CeCo9Si4 is a metallic conductor, and has no band gap. CoSb2 is a narrow-gap material whose band gap is 0.17 eV.